[measured] Cu1.96Zn0.99Ge0.28Si0.74Se4 (Pc, diffuse reflectance): band gap = 1.86 eV
[measured] Ba2Sb2O2S3 (C2/c, powder, diffuse reflectance, 295 K): band gap = 2.78 eV
[measured] ZnSnO3 (R-3, powder, optical absorption): band gap = 3.7 eV
[measured] TlI (Cmcm, polarised reflectance, 2 K): band gap = 2.87 eV
[measured] Cu2GeSe3 (Cc, optical absorption edge, 300 K): band gap = 0.81 eV
[measured] InAs (F-43m, zinc blende): band gap = 0.42 eV
[measured] Cd3Te1.95Se1.05 (F-43m, photoluminescence): band gap = 1.39 eV
[measured] C6H6 (Pbca, upper end of the quoted range of measured gaps): band gap = 8.0 eV
[measured] Li0.031Ni0.969O (Fm-3m, diffuse reflectance): band gap = 3.84 eV
[measured] Cd5Te4Se (F-43m, photoluminescence): band gap = 1.43 eV
[measured] BiI3 (R-3, optical absorption): band gap = 1.69 eV
[measured] CuIn0.7Al0.3S2 (I-42d, optical transmission): band gap = 1.92 eV
[measured] CeSF (P4/nmm, optical absorption edge): band gap = 2.08 eV
[measured] Be3N2 (Ia-3, film, ellipsometry): band gap = 3.8 eV
[measured] Zn0.993Cd0.007Te (F-43m, film, optical absorption edge): band gap = 2.27 eV
[measured] ScN (Fm-3m, film, rocksalt): band gap = 0.9 eV
[measured] ZnAs2 (P21/c, a direct gap, at an unstated temperature, from exciton absorption spectra): band gap = 1.05 eV
[measured] Cd0.5Zn0.5S0.5Se0.5 (P63mc, film, wurtzite, optical transmission, 300 K): band gap = 2.43 eV
[measured] CdTe (F-43m, at 4.5 K, by photoluminescence, on a film): band gap = 1.61 eV
[measured] Y0.88Dy0.05K0.07VO4 (I41/amd, optical absorption / diffuse reflectance): band gap = 3.61 eV
[measured] CuPb13Sb7S24 (Pmn21, powder, diffuse reflectance absorption edge): band gap = 1.44 eV
[measured] Ru2Si3 (Pbcn, film, 100 nm, resistivity from room temperature to 900 K): band gap = 0.9 eV
[measured] GeS (Pnma, nanostructure, orthorhombic layered, STEM cathodoluminescence, 300 K): band gap = 1.65 eV
[measured] In0.07Ga0.93As (F-43m, photoreflectance, 0 K): band gap = 1.43 eV
[measured] C (Fd-3m, diamond): band gap = 5.5 eV
[measured] TiOCl (Pmmn, orthorhombic FeOCl type, optical spectroscopy): band gap = 2.0 eV
[measured] GaAs0.4P0.6 (F-43m, 300 K): band gap = 2.1 eV
[measured] Sb2Se0.79S2.21 (Pnma, nanostructure, room-temperature UV-vis-NIR absorption): band gap = 1.48 eV
[measured] Sn0.94V0.06S2 (P-3m1, UV-Vis optical absorption): band gap = 2.28 eV
[measured] BiSCl (Pnma, powder): band gap = 1.9 eV
[measured] BiB2O4F (P32, powder, UV-Vis diffuse reflectance, 295 K): band gap = 4.43 eV
[measured] CuAl0.2Ga0.8Te2 (I-42d, optical absorption): band gap = 1.4 eV